Laboratory data

- TbCuW2O8 (P-1): unit cell (measured) 12.8 Å³ per atom
- C25H18N4OS (P-1, 295 K): unit cell (measured) a = 6.98 Å, b = 9.22 Å, c = 16.93 Å
- Mg (P63/mmc, powder, hcp, 300 K): unit cell (measured) a = 3.2 Å, c = 5.21 Å
- Nd3SnN (Pm-3m, powder): unit cell (measured) a = 4.95 Å
- Nd0.7Gd0.3AlO3 (Pnma, 295 K): unit cell (measured) c = 5.31 Å
- SrSi6N8 (Imm2): unit cell (measured) a = 7.86 Å, b = 9.26 Å, c = 4.8 Å
- YAlCu (P-62m, polycrystal): unit cell (measured) a = 7.04 Å, c = 4.03 Å
- CuP2H12N2O8F2 (C2/m, 293 K): unit cell (measured) 8.9 Å³ per atom
- K2CaP2O7 (P21/c, 293 K): unit cell (measured) 14.6 Å³ per atom
- CuSe2O5 (C2/c, 292 K): unit cell (measured) 14.0 Å³ per atom
- CH10N2O4 (Pnma, orthorhombic, Pnma setting, 10 K): unit cell (measured) a = 12.05 Å, b = 4.45 Å, c = 11.02 Å
- NiI2 (P-3m1, film, 1 layer, 2 K): unit cell (measured) a = 3.88 Å